Reported measurements

composition & method & ordered moment [μB] \\
\hline
Ba0.76K0.24Fe2As2 (Fmmm, for Fe, 1.7 K) & experiment & 0.57 \\
La2O2Fe2OS2 (I4/mmm, powder, anti-Sr2MnO2Mn2Sb2 type, tetragonal, for Fe, 1.8 K) & experiment & 3.3 \\
SmFeO3 (Pnma, for Fe, 300 K) & experiment & 3.7 \\
HoNi0.64Ge2 (Cmcm, for Ho, 4.2 K) & experiment & 6.7 \\
Sr2Fe3Se2O3 (Pbam, powder, for Fe, 20 K) & experiment & 3.3 \\
Tb2Ir3Ga9 (Cmcm, orthorhombic Y2Co3Ga9 type, for Tb) & experiment & 8.9 \\
Fe2.98Sn (P63/mmc, for Fe) & experiment & 2.2 \\
RbMnSb (P4/nmm, powder, for Mn, 9.9 K) & experiment & 4.2 \\